Going from TlS₂ to Hg₃AsS₄Cl, the band gap rises from 1.4 eV to 2.41 eV.

C₁₄H₈S₂ is a wide-gap material. Its band gap is around 3.25 eV.

Sn₃Se₅S is a semiconductor. Its band gap is 1.41 eV.